Calcium diphosphate exhibits a band gap of about 8.3 eV.

Dicalcium cuprate (Ca₂CuO₃)'s band gap is 1.7 eV.

CaRh₂ is metallic, so its band gap is 0 eV.

Dicalcium magnesium disilicate (Ca₂MgSi₂O₇) is an insulator. Its band gap is 7.0 eV.

The band gap of CaV₂O₄ (0.07 eV) is narrower than that of calcia (CaO) (7.0 eV).